Some typical values of the bandgap are 0 eV for YbPd2Si2 and 0 eV for PdCrO2.